ZnSO4 (Pnma, powder, 298 K) by measurement -> unit cell a = 8.588 Å, b = 6.74 Å, c = 4.77 Å
Cs2SiF6 (Fm-3m, powder, 298 K) by measurement -> unit cell a = 8.919 Å
RbNd2CuS4 (Cmcm, 153 K) by measurement -> unit cell a = 4.076 Å, b = 13.954 Å, c = 13.964 Å
Pr2PdGe6 (C2/m) by measurement -> unit cell a = 8.157 Å, b = 8.328 Å, c = 11.195 Å
C9H7FO2S (P-1, 293 K) by measurement -> unit cell 11.14 Å³ per atom
Pd0.53945Ag0.46055 (Fm-3m, film) by measurement -> unit cell a = 3.975 Å
CsNa2Be6B5O15 (C2, 293 K) by measurement -> unit cell 11.24 Å³ per atom
SmFe0.75Ni0.25AsO (P4/nmm, 295 K) by measurement -> unit cell a = 3.952 Å, c = 8.387 Å
LiGd(PO3)4 (C2/c, powder, monoclinic polyphosphate, I2/a setting, 300 K) by measurement -> unit cell a = 9.635 Å, b = 7.035 Å, c = 13.191 Å
EuAuBi (P63mc) by measurement -> unit cell a = 4.799 Å, c = 8.295 Å
BaSm2NiO5 (Immm) by measurement -> unit cell a = 3.806 Å, b = 5.875 Å, c = 11.56 Å, 14.36 Å³ per atom
Co (Fm-3m, 291 K) by measurement -> unit cell a = 3.544 Å, 11.13 Å³ per atom
NaV(SO4)2 (C2/m) by measurement -> unit cell a = 8.02 Å, b = 5.16 Å, c = 7.135 Å
Ba2CdP2 (Cmc21, 200 K) by measurement -> unit cell c = 7.924 Å
YNiC2 (Amm2, 320 K) by measurement -> unit cell a = 3.572 Å, b = 4.507 Å, c = 6.032 Å
Hf0.2Ta0.8C0.925 (Fm-3m) by measurement -> unit cell a = 4.482 Å
Sc2Co12P7 (P-6) by measurement -> unit cell a = 8.973 Å, c = 3.531 Å
FeTe (P63/mmc, nanostructure, 295 K) by measurement -> unit cell a = 3.8 Å
PH3O4 (P21/c, 293 K) by measurement -> unit cell 9.80 Å³ per atom
MnSbSe2I (C2/m, 153 K) by measurement -> unit cell a = 13.319 Å, b = 4.036 Å, c = 10.105 Å
C8H12CrN2O2S2 (P-1, 121 K) by measurement -> unit cell 11.87 Å³ per atom
Ba2NiTeO6 (R-3m) by measurement -> unit cell a = 5.797 Å, c = 28.595 Å, 13.87 Å³ per atom
PrFePO (P4/nmm, powder) by measurement -> unit cell a = 3.911 Å, c = 8.345 Å
BH3OF4 (P-1) by measurement -> unit cell a = 4.758 Å, b = 6.047 Å, c = 6.352 Å